Co₂Ge₃Te₃ is a semiconductor whose band gap is 0.77 eV. How wide is the band gap in CoC₂(SN)₂? It's around 3.2 eV.